VRu is a metal (E_g = 0 eV). CuV₂S₄ is a metallic conductor, and has no band gap. The conduction band of Lu0.5Ho0.5VO4 lies around 3.68 eV above its valence band. The band gap of sodium tetrathiovanadate (Na₃VS₄) is 2.1 eV.